CeOs4P12
Band-gap energy: 0.3 eV

Ce2TeO2
Band-gap energy: 2.1 eV

Ce2Zn17
Band-gap energy: 0 eV

mercuric chloride
Band-gap energy: 4.4 eV

diyttrium trichloride (Y2Cl3)
Band-gap energy: 1.14 eV

Bi2YO4Cl
Band-gap energy: 2.5 eV

tungsten dioxydichloride (WO2Cl2)
Band-gap energy: 2.8 eV

Sr2Cu(ClO)2
Band-gap energy: 2.0 eV

CsSnBr2.01Cl0.99
Band-gap energy: 2.1 eV

rubidium hexachlorotellurate
Band-gap energy: 2.38 eV